Table 7. Bandgap of some solids
Material	E_g (eV)
LaGe	0
Cu2EuGeS4	2.32
LaAlGe	0
Tl2GeTe5	0.17